Zn0.12Mn0.88Ga2Se4 is known to have a band gap of about 2.65 eV.

Ga0.878In0.122As0.113Sb0.887 possesses a band gap of around 0.58 eV.

Ga(IO3)3 is known to have a band gap of approximately 3.94 eV.

UNi2Ga is a metal (Eg = 0 eV).